What is the bandgap of LuB2C2? It has none, as it is a metal. For CoLu3, the bandgap is zero. The bandgap of Lu2CoGa8 is 0 eV, as it is metallic. Ba3Lu4O9 is an insulator. Its bandgap is 5.64 eV. LuRu2 has no bandgap: it is a metal. Ge13Lu3Ru4 has no bandgap: it is a metal.